The accepted value for the band gap of BaZr0.9999Bi0.0001O3 is about 4.9 eV.

Bi2Pt has no band gap: it is a metal.